Table 1. Band gap of some solids
Material	Eg (eV)
Ta2NiS5	0.27
TaS3	0.14